When N2H14NiC4O6Cl2 (P21/c, 120 K) is measured, the unit cell is 9.90 Å³ per atom.